The valence and conduction bands of Li3TaO4 are separated by 4.65 eV. Ta is a metal, with no band gap. Ta2Si is a metallic conductor, and has no band gap. TlTaS3 (E_g = 0.78 eV) is a semiconductor.